RbWTaO6
Gap: 3.8 eV

rubidium graphite (RbC8)
Gap: 0 eV

rubidium hexabromotellurate
Gap: 2.19 eV

Rb1.56Ni0.78Ti7.22O16
Gap: 2.45 eV

rubidium hydride (RbH)
Gap: 4.91 eV

Re7B3
Gap: 0 eV

rhenium (Re)
Gap: 0 eV

Re6Se8Cl2
Gap: 1.58 eV

Re2B
Gap: 0 eV

Bi3Re3O11
Gap: 0 eV